{"formula": "Zn2P2O7 (C2/c)", "source": "experimental", "unit cell": "11.0 Å³ per atom"}
{"formula": "Ba3In2O5F2 (I4/mmm, powder)", "source": "experimental", "unit cell": "a = 4.18 Å, c = 22.82 Å"}
{"formula": "NaNO3 (R-3c)", "source": "experimental", "unit cell": "a = 5.07 Å, c = 16.58 Å, 12.3 Å³ per atom"}
{"formula": "VP2O7 (P21)", "source": "experimental", "unit cell": "12.4 Å³ per atom"}
{"formula": "Fe3BO6 (Pnma)", "source": "experimental", "unit cell": "a = 10.05 Å, b = 8.53 Å, c = 4.47 Å, 9.6 Å³ per atom"}
{"formula": "Li2AgPb (F-43m)", "source": "experimental", "unit cell": "a = 6.68 Å"}
{"formula": "Ag2F (P-3m1)", "source": "experimental", "unit cell": "a = 3 Å, c = 5.74 Å, 14.9 Å³ per atom"}
{"formula": "KNd2CuS4 (Cmcm)", "source": "experimental", "unit cell": "a = 4.06 Å, b = 13.74 Å, c = 13.93 Å, 24.3 Å³ per atom"}
{"formula": "VNbF6 (R-3, powder)", "source": "experimental", "unit cell": "a = 5.52 Å, c = 13.99 Å"}
{"formula": "C8H3B2Br4MnO3 (P-1, 173 K)", "source": "experimental", "unit cell": "17.4 Å³ per atom"}
{"formula": "PbGaBO4 (Pnma)", "source": "experimental", "unit cell": "a = 6.99 Å, b = 5.89 Å, c = 8.25 Å"}
{"formula": "TbSF (P4/nmm, 293 K)", "source": "experimental", "unit cell": "a = 3.81 Å, c = 6.84 Å"}
{"formula": "K2In3AgSe6 (C2/c, 293 K)", "source": "experimental", "unit cell": "29.7 Å³ per atom"}
{"formula": "Ni5P4 (P63mc, 293 K)", "source": "experimental", "unit cell": "a = 6.79 Å, c = 10.99 Å, 12.2 Å³ per atom"}
{"formula": "Cu2GeSe3Mn0.0024 (Imm2, 295 K)", "source": "experimental", "unit cell": "a = 11.86 Å, b = 3.95 Å, c = 5.49 Å"}
{"formula": "FeH12C2S2O12F6 (C2/m, 298 K)", "source": "experimental", "unit cell": "11.8 Å³ per atom"}